What is the band gap of Ta₅Ge₃? It has none, as it is a metal. The band gap of CuSm₃GeS₇ is 2.29 eV. SrZnGeS₄ has a wider band gap (3.63 eV) than Li0.5Zn0.5Ge1.5Ga0.5N3 (3.27 eV).